BiCuSO is a semiconductor. Its band gap is 1.07 eV.

Cu is metallic, so its band gap is 0 eV.

How wide is the band gap in Cs3Cu2I5? It's around 3.8 eV.

CuLa3GeS7 has a 2.57 eV band gap.

The valence and conduction bands of CuNb2O6 are separated by 1.9 eV.

What is the band gap of Cu2.03Zn1.04Ge0.66Si0.31Se4? It is around 1.47 eV.